Rb2Sn4S9
Bandgap: 2.56 eV

GeSnS3
Bandgap: 2.23 eV

Pb0.85Sn0.15Te
Bandgap: 0.11 eV

SnP2S6
Bandgap: 2.3 eV